Al0.66In1.34Se3 is a semiconductor whose band gap is approximately 2.2 eV.

K4GeSe4 has a 2.46 eV band gap.

What is the band gap of Zn0.97Cd0.03Se? It is 2.66 eV.

Consider In0.4Ga1.6HgSe4, which has a band gap of around 1.99 eV.